Table 5. Band gap of some solids
Material	$E_g$ (eV)
FeAgO2	1.82
Rb3Na(MoO4)2	4.84
NH4H2PO4	6.8
SrGeOSe2	3.16
Ba1.25Sr0.75ZnWO6	3.34
cobalt tantalate	3.22
calcium titanate	3.5
PbO (tetragonal)	1.9
Sr2ZnTeO6	4.14
SrBiClO2	3.5